Table 6. Forbidden gap of some solids
Material	Eg (eV)
silver(II) fluoride (AgF2)	2.2
AgBi(PS3)2	1.7
silver orthothiophosphate	2.43
AgHgPS4	2.63
Ag5Cd8	0
AgCNO	4.0